Table 2. Band gap of some solids
Material	Eg (eV)
Na2H3C3N3O4	5.06
HfZr2	0